With a band gap of 3.75 eV, Li2SrGeS4 is a wide-gap material.

Lithium bismuthide is known to have a band gap of 0.7 eV.

Li6PS5Cl is known to have a band gap of around 3.88 eV.

Li2In2GeS6 is known to have a band gap of about 3.45 eV.